| Material | E_g (eV) |
|---|---|
| TiIrSb | 2.4 |
| RhAsSb | 0.4 |